The bandgap of indium(III) phosphide (InP) is 1.35 eV.

Consider cadmium silicon diphosphide (CdSiP2), which has a bandgap of 2.2 eV.

With a bandgap of around 2.18 eV, Li3GaP2 is a semiconductor.

Take the bandgap of palladium phosphide sulfide to be about 1.4 eV.